Table 8. Band gap of some solids
Material	$E_g$ (eV)
zirconium monoarsenide	0
AsP	0.23
CrFeAs	0
germanium diarsenide	1.06
As0.19P0.81	0.2
K3Sm(AsS4)2	2.2
ruthenium diarsenide (RuAs2)	0.8
RuPAs	0.8
KCo2As2	0
ThAsSe	0